How wide is the band gap in Cs2Te? It's around 3.3 eV. Ce2TeO2 is characterized by a band gap of 2.1 eV.